For rhodium, the band gap is zero.

La2Rh3Ge5 is metallic, so its band gap is 0 eV.